NaYbS2 possesses a band gap of about 2.7 eV. Na6ZnS4 is a wide-gap material. Its band gap is 3.47 eV.